Some typical values of the band gap are 3.26 eV for Pb0.67La0.22TiO3 and 3.4 eV for CaLa2Ti3O10.